## Ba4NaGe3S10Cl (P63, 293 K)
Lab-measured results
unit cell: a = 9.765 Å, c = 12.058 Å, 26.21 Å³ per atom

## CeCuSi (P63/mmc, polycrystal)
Lab-measured results
unit cell: a = 4.238 Å, c = 7.988 Å

## Na4Al3Si3ClO12 (P-43n, 293 K)
Lab-measured results
unit cell: a = 8.881 Å, 15.23 Å³ per atom

## BaRh2As2 (I4/mmm, tetragonal ThCr2Si2 type)
Lab-measured results
unit cell: a = 4.053 Å, c = 12.77 Å